Laboratory data

- MoSe2 (P63/mmc, monolayer, single layer, scanning tunnelling spectroscopy, 77 K): band gap (measured) 1.9 eV
- MgZr0.05Ti0.95O3 (R-3, nanostructure, optical band gap): band gap (measured) 3.8 eV